Task: give the experimental result for La2Mn3Cu9P7 (P-6, 173 K).
Answer: unit cell a = 9.64 Å, c = 3.9 Å, 15.0 Å³ per atom

Q: What unit cell has been measured for Mg3Au (P63cm)?
A: a = 8.07 Å, c = 8.49 Å.